Reported measurements

compound, source, magnetic order
"NiNpSn (Pnma, of the Np moments, at low temperature, for Np)", lab-measured, antiferromagnetic
"UTeO (P4/nmm, in a down-up-up-down pattern that doubles the cell, at 5 K, by neutron diffraction, on coaligned single crystals)", lab-measured, antiferromagnetic
"Gd2CoMnO6 (P21/c, monoclinic double perovskite)", lab-measured, ferromagnetic
"Co (Fm-3m, at 667 K and above, from the spontaneous magnetisation, on a polycrystal)", lab-measured, ferromagnetic
NiSb (P63/mmc), lab-measured, none
"CaMnO3 (Pnma, orthorhombic distorted perovskite)", lab-measured, antiferromagnetic
"GdPt2In (P63/mmc, by magnetic susceptibility, on an annealed arc-melted sample, at low temperature)", lab-measured, ferromagnetic
"LuFe4Ge2 (Pnnm, powder, orthorhombic low-temperature phase)", lab-measured, antiferromagnetic
CeMgGa (P-62m), lab-measured, antiferromagnetic
"Ca2CuO2Cl2 (I4/mmm, tetragonal K2NiF4-type)", lab-measured, antiferromagnetic
VAs (Pnma), lab-measured, none
"SrCr2As2 (I4/mmm, in a G-type pattern, at 12 K, by neutron diffraction, on a polycrystal)", lab-measured, antiferromagnetic
"CaMn2Bi2 (P-3m1, trigonal La2O3-type)", lab-measured, antiferromagnetic
"PrZnPO (R-3m, by magnetic susceptibility, at low temperature)", lab-measured, antiferromagnetic
"Ho3Ge4Pd4 (Immm, by neutron diffraction, on a powder)", lab-measured, antiferromagnetic
"FePd (P4/mmm, at 300 K, from magnetic hysteresis loops, on a film)", lab-measured, ferromagnetic